What is the bandgap of LaRhSi₃? It has none, as it is a metal. Cu2.07Zn1.06Ge0.86Si0.10Se4 exhibits a bandgap of 1.36 eV.